- ZrN (Fm-3m): Young's modulus (measured) 340 GPa
- Au5Sn (R3): Young's modulus (measured) 76 GPa
- Ni3Sn4 (C2/m, 293 K): Young's modulus (measured) 133.3 GPa
- CaTi4(CuO4)3 (Im-3, powder): Young's modulus (measured) 256 GPa
- Ti0.7Hf0.3N (Fm-3m, film): Young's modulus (measured) 431 GPa
- Nb7Co6 (R-3m): Young's modulus (measured) 243 GPa
- B5.6C (R-3m): Young's modulus (measured) 460.1 GPa
- NaAgGa6Te10 (R32, 95% dense, 295 K): Young's modulus (measured) 33.2 GPa
- Zn (P63/mmc): Young's modulus (measured) 101.8 GPa
- Mg3Bi2 (P-3m1, by resonant ultrasound spectroscopy): Young's modulus (measured) 36 GPa
- HfC0.97 (Fm-3m, 300 K): Young's modulus (measured) 462 GPa
- PbGa6Te10 (P3221, polycrystal, 98% dense, 295 K): Young's modulus (measured) 35.2 GPa
- SrF2 (Fm-3m): Young's modulus (measured) 90 GPa
- Zn (P63/mmc, 295 K): Young's modulus (measured) 99.6 GPa
- VNbMoTaW (Im-3m, 296 K): Young's modulus (measured) 180 GPa
- CoCu2SnS3Se (I-42m, 97% dense, 295 K): Young's modulus (measured) 62.4 GPa
- NbCr2 (Fd-3m): Young's modulus (measured) 214.8 GPa
- Y3Fe5O12 (Ia-3d): Young's modulus (measured) 206 GPa
- Al5Ni4Pt (Pm-3m): Young's modulus (measured) 184 GPa
- Zr2SnC (P63/mmc): Young's modulus (measured) 178 GPa
- HfCoSb (F-43m): Young's modulus (measured) 192 GPa
- SrY2O4 (Pnma, polycrystal, 99% dense): Young's modulus (measured) 162 GPa
- Ti0.54Ta0.22V0.24C (Fm-3m): Young's modulus (measured) 486 GPa
- Ti2V8C9N (Fm-3m): Young's modulus (measured) 440 GPa
- Fe0.983Ni2.007Mn0.009 (Fm-3m): Young's modulus (measured) 187 GPa
- LaSn3 (Pm-3m): Young's modulus (measured) 64 GPa
- CePO4 (P21/c, polycrystal): Young's modulus (measured) 150 GPa
- SnGa6Te10 (P3121, polycrystal, 97% dense, 298 K): Young's modulus (measured) 36.7 GPa
- Si (Fd-3m, film): Young's modulus (measured) 155 GPa
- ZrC0.96 (Fm-3m, 97% dense): Young's modulus (measured) 386 GPa
- TiZr4CN4 (Fm-3m): Young's modulus (measured) 430 GPa
- Nb6.4Co6.6 (R-3m): Young's modulus (measured) 257 GPa